Tl₃TaS₄ exhibits a band gap of approximately 2.6 eV. Tantalum tetratelluride (TaTe₄) is a metal, with no band gap. PbTa₄O₁₁ is a wide-gap material whose band gap is approximately 3.8 eV. Calcium tantalum oxynitride (CaTaO₂N) (E_g = 2.4 eV) is a semiconductor. For TaGe1.5Si0.5, the band gap is zero. The band gap in copper tantalum nitride amounts to 1.5 eV. Ta₃Ir has a band gap of 0 eV. It is a metal. The band gap in copper(II) tantalate amounts to 2.4 eV. What is the band gap of tantalum trialuminide? It has none, as it is a metal. Sr₂ZnGe₂O₇ exhibits a band gap of about 4.31 eV.